| Compound | Forbidden gap (eV) |
|---|---|
| Ba₂Mn₂Sb₂O | 0.59 |
| zinc rhodium oxide (ZnRh₂O₄) | 2.2 |
| holmium ferrite (HoFeO₃) | 2.07 |
| Ca2.5Sr0.5Ti2O7 | 3.9 |
| KSrCO₃F | 6.36 |
| Lu₂O₂Bi | 0 |
| lithium metavanadate (LiVO₃) | 3.1 |
| BiRhO₃ | 1.3 |
| calcium tantalum oxynitride (CaTaO₂N) | 2.4 |
| Ba₂TbBiO₆ | 0.92 |